Experimental results

[experimental] Ti3AlC2 (P63/mmc, powder): unit cell = a = 3.08 Å
[experimental] Ba2MnTeO6 (Fm-3m, powder, 2.1 K): unit cell = a = 8.207 Å
[experimental] Sr4IrO6 (R-3c): unit cell = a = 9.734 Å, c = 11.892 Å, 14.79 Å³ per atom
[experimental] CeCu2.2Si0.79Ge1.21 (I4/mmm, 1.6 K): unit cell = a = 4.106 Å, c = 10.007 Å
[experimental] IrI3 (C2/m, 298 K): unit cell = c = 6.864 Å
[experimental] K2V2CoO7 (P-421m, powder): unit cell = a = 8.457 Å, c = 5.573 Å
[experimental] NiP3 (Im-3): unit cell = a = 7.819 Å
[experimental] NaVCdO4 (Cmcm): unit cell = a = 5.788 Å, b = 9.125 Å, c = 6.99 Å, 13.19 Å³ per atom
[experimental] H4C6S2IN (P212121, 295 K): unit cell = a = 5.21 Å, b = 9.527 Å, c = 16.524 Å, 14.65 Å³ per atom
[experimental] BaP2O6 (P212121): unit cell = a = 4.51 Å, b = 8.36 Å, c = 13.44 Å, 14.08 Å³ per atom
[experimental] Li2CO3 (C2/c): unit cell = 9.88 Å³ per atom
[experimental] FeS2 (P1): unit cell = 13.24 Å³ per atom
[experimental] Sb8(Pb3S7)3 (C2/c, 293 K): unit cell = a = 13.63 Å, b = 11.969 Å, c = 24.58 Å
[experimental] SiH20C24 (P-421c, 293 K): unit cell = a = 11.448 Å, c = 7.064 Å, 10.29 Å³ per atom
[experimental] ZnH2O2 (P212121): unit cell = a = 4.905 Å, b = 5.143 Å, c = 8.473 Å, 10.69 Å³ per atom
[experimental] MgH12SO10 (C2/c, 120 K): unit cell = 8.95 Å³ per atom
[experimental] Ho3Ga5O12 (Ia-3d, 300 K): unit cell = a = 12.29 Å, 11.60 Å³ per atom
[experimental] KCu7(TeO4)(SO4)5Cl (P4/ncc, powder, tetragonal nabokoite, 293 K): unit cell = a = 9.797 Å, c = 20.518 Å
[experimental] Li0.991Na0.009NiO2 (R-3m): unit cell = a = 2.873 Å, c = 14.184 Å
[experimental] C12H12F6N4Si (P-1, 293 K): unit cell = 9.23 Å³ per atom
[experimental] Sr2CuB2O6 (Pnma): unit cell = a = 7.612 Å, b = 10.854 Å, c = 13.503 Å, 12.68 Å³ per atom
[experimental] FeSbS (P21/c): unit cell = b = 5.95 Å
[experimental] Sr4Rh3O10 (Pbam, powder, n=3 Ruddlesden-Popper, tetragonal indexing of the orthorhombic Pbam structure, 300 K): unit cell = a = 5.493 Å, c = 28.83 Å
[experimental] PbMoO3 (Pm-3m, powder): unit cell = a = 3.999 Å
[experimental] Pb3O4 (Pbam, 5 K): unit cell = a = 8.463 Å, b = 9.13 Å, c = 6.568 Å, 18.12 Å³ per atom
[experimental] LiAlSe2 (Pna21, powder): unit cell = a = 6.808 Å
[experimental] Eu2CuTe2S2O14 (P-1, 298 K): unit cell = 13.73 Å³ per atom
[experimental] PtAs2 (Pa-3, powder, cubic pyrite): unit cell = a = 5.975 Å
[experimental] Co2C5SO5 (P21/c): unit cell = 15.75 Å³ per atom
[experimental] Th0.8U0.1Gd0.1Ti2O6 (C2/m, doped, brannerite (monoclinic)): unit cell = a = 9.816 Å
[experimental] HfNi2Sn (Fm-3m): unit cell = a = 6.24 Å, 15.19 Å³ per atom
[experimental] C6Cl4O2 (P21/c, 100 K): unit cell = a = 8.575 Å, b = 5.69 Å, c = 8.7 Å